The band gap of VI₃ is 0.7 eV.

Ni₃V₂O₈ is known to have a band gap of about 2.29 eV.